Experimental results

As measured, Mn2SnS4 (Cmmm) is found to have a unit cell of a = 7.407 Å, b = 10.475 Å, c = 3.667 Å.